Band gap
- B2Ru3Th: 0 eV
- strontium hexaboride: 1.0 eV
- cesium triborate: 7.42 eV
- lutetium dodecaboride (LuB12): 0 eV